The accepted value for the energy gap of CdTl2SnSe4 is 1.39 eV. Another example is CdGa2S2Se2, with an energy gap of 2.67 eV. CdI2 is characterized by an energy gap of 3.5 eV. It takes about 1.99 eV to lift an electron across the energy gap of Zn0.33Cd0.67Se. With an energy gap of around 2.43 eV, CdGa2Se4 is a semiconductor. CdEr2S4 has a 1.8 eV energy gap. The energy gap in AgCd2GaSe4 amounts to 1.7 eV. For Zn5CdSe6, Eg = 2.43 eV. EuCdGeS4 is characterized by an energy gap of around 2.5 eV. Take the energy gap of Cd0.5Ca0.5O to be approximately 2.83 eV.